CsAu(IO3)4 has a wider band gap (2.6 eV) than cesium auride (2.5 eV).

For EuAu5, the band gap is zero.

What is the band gap of Cs3AuP2Se8? It is 2.24 eV.